AuTh₂ is a metallic conductor, and has no band gap.

Rubidium tetrachloroaurate (RbAuCl₄) is a semiconductor with a band gap of 2.37 eV.

The valence and conduction bands of AuIn₅Te₈ are separated by 0.77 eV.

AuZn has a band gap of 0 eV. It is a metal.

What is the band gap of ScAlAu₂? It has none, as it is a metal.

The band gap of AuPb₃ is 0 eV, as it is metallic.